Reported measurements

formula	value (measured) [1e-4]
LaScO3 (Pnma, powder, 295 K): ScO6 bond-length distortion (mean squared relative deviation of the six Sc-O distances from their mean, average structure) with 20% of the La replaced by Y (0.099e-4 in LaScO3)	0.051